CrAg(PS3)2's band gap is 1.32 eV.

The band gap of Rb6(PS5)(P2S10) is 2.3 eV.

GaPO4 exhibits a band gap of 7.1 eV.

Cd3P2's band gap is around 0.55 eV.